The band-gap energy is 0.68 eV for GaAs0.25Sb0.75 and 0.13 eV for GaNb4S8.